| Material | Forbidden gap (eV) |
|---|---|
| AgF | 2.8 |
| FeAgO2 | 1.82 |
| Cs2AgBr2I | 3.53 |
| AgAlSe2 | 2.55 |
| Ag2ZnSiS4 | 3.28 |
| Cs2FeAgCl6 | 1.55 |
| AgGaS2 | 2.7 |
| AgGaO2 (β) | 2.18 |
| AgMg | 0 |
| CdAg | 0 |